| Material | Gap (eV) |
|---|---|
| Bi2FeCrO6 | 1.5 |
| Dy2O2Bi | 0 |
| U3Bi4Ni3 | 0.1 |
| BiCoO3 | 1.7 |
| CuBiSeCl2 | 1.33 |
| Mg3Sb1.5Bi0.5 | 0.28 |
| SrPd2Bi2 | 0 |
| BiPO4 (P21/c) | 3.85 |
| Bi2Sn2O7 | 2.75 |
| Bi1.5Sb0.5Te1.7Se1.3 | 0.24 |